The band gap of NaSbSe₂ (1.3 eV) is narrower than that of Cs2NaLu0.995Ce0.005Br6 (6.46 eV). It takes 1.85 eV to lift an electron across the band gap of Na0.75Cu0.25In5S8. Na₆Cd₇S₁₀ is a semiconductor. Its band gap is 2.62 eV.